LiMgBi is a narrow-gap material with a forbidden gap of about 0.4 eV.

Going from LiVCuO4 to Li3GaP2, the forbidden gap rises from 2.15 eV to 2.18 eV.

For C6Li, the forbidden gap is zero.

Li0.8Zn0.2Ge1.8Ga0.2N3 and LiGaS2 have forbidden gaps of 3.54 and 4.15 eV, respectively.

The conduction band of Li2CdGeS4 lies 3.15 eV above its valence band.

With a forbidden gap of 3.85 eV, Li0.016Ni0.984O is a wide-gap material.

The forbidden gap of Li2In2GeS6 is 3.45 eV.

Li4P2S6 (Eg = 3.74 eV) is a wide-gap material.